La5Ti2CuS5O7's band gap is 1.9 eV. La4Ti3O12 has a band gap of 3.9 eV. For LaPd3, the band gap is zero. What is the band gap of LaFe4P12? It has none, as it is a metal.